Values from experiment

formula	elastic constant C55 (measured) [GPa]
TbMnO3 (Pnma)	57